For ThBe13, the band gap is zero. For RhTh, the band gap is zero. Trithorium tetranitride is a semiconductor. Its band gap is approximately 1.7 eV. For Ru2Th, the band gap is zero. What is the band gap of Ir3Th? It has none, as it is a metal. Another example is Ba2ThCu2S5, with a band gap of 1.86 eV. For Ir2Th, the band gap is zero. ThPt2 has no band gap: it is a metal. ThGa4Co has a band gap of 0 eV. It is a metal. What is the band gap of thorium(IV) oxide? It is about 5.75 eV.